The conduction band of Pr0.5Sr0.5MnO3 lies around 0.3 eV above its valence band.

Consider Cu2O, which has a band gap of 2.1 eV.

What is the band gap of Ag2Nb4O11? It is 3.1 eV.

It takes 3.3 eV to lift an electron across the band gap of BaBi2Nb2O9.

BaCoSO has a band gap of approximately 1.3 eV.

Ba2Mg(BO2)6 is an insulator with a band gap of around 6.97 eV.